$E_g$(Cu2BaGeSe4) = 1.88 eV.

With an energy gap of about 1.86 eV, Ba2ThCu2S5 is a semiconductor.

The accepted value for the energy gap of BaBiBS4 is 2.34 eV.

Going from Ba0.5Sr0.5Nb2O6 to BaSrZnWO6, the energy gap rises from 3.4 eV to 3.5 eV.

Ba2ThS6 is a semiconductor. Its energy gap is approximately 2.46 eV.

The energy gap is 1.95 eV in Cu2BaSnS4, against 1.43 eV in Ba2AsSbSe5.

It takes around 2.3 eV to lift an electron across the energy gap of KBa2SnS4Cl.

It takes 3.58 eV to lift an electron across the energy gap of Ba0.75Sr1.25ZnWO6.